Ca₂GdSbO₆ is a wide-gap material whose energy gap is 4.7 eV.

Ca₅Bi₂(NH)₂ has an energy gap of 0.94 eV.

Sr₂CaWO₆ is a wide-gap material. Its energy gap is about 3.6 eV.

What is the energy gap of CaAu₅? It has none, as it is a metal.

Ca₂SnS₄ is a semiconductor. Its energy gap is 2.32 eV.

Calcium has no energy gap: it is a metal.

CaKFe₄As₄ is metallic, so its energy gap is 0 eV.

Ca₂NiOsO₆ possesses an energy gap of about 0.33 eV.

What is the energy gap of CaMo₆S₈? It has none, as it is a metal.

CaCsFe₄As₄ has no energy gap: it is a metal.